## WSe2 (P-6m2, film, 3 layers, photoluminescence)
Measured results
optical gap: 1.46 eV

## Ga2O3 (C2/m, for light polarised along c, at room temperature, from a Tauc plot, on a single crystal)
Measured results
optical gap: 4.51 eV

## Sn0.8Al0.2O2 (P42/mnm, nanostructure, UV-vis absorption)
Measured results
optical gap: 4.53 eV

## Cs2NaEuCl6 (Fm-3m, nanostructure, UV-vis absorption)
Measured results
optical gap: 3.61 eV

## CsEuCl3 (P4/mbm, powder, diffuse reflectance)
Measured results
optical gap: 2.91 eV

## K2SrTa2O7 (I4/mmm, roughly, at an unstated temperature, by diffuse reflectance, on a powder)
Measured results
optical gap: 3.8 eV

## Nd2SO2 (P-3m1, at an unstated temperature)
Measured results
optical gap: 4.28 eV

## SnS (Pnma, film, 2 layers, 0.8 nm, optical absorbance)
Measured results
optical gap: 1.81 eV

## RbTiPO5 (Pna21, polarized transmission, along b)
Measured results
optical gap: 3.35 eV

## CuNbN2 (R-3m, optical absorption onset)
Measured results
optical gap: 1.3 eV

## Mo0.5W0.5S2 (P-6m2, 1 layer, reflectance contrast, 300 K)
Measured results
optical gap: 1.87 eV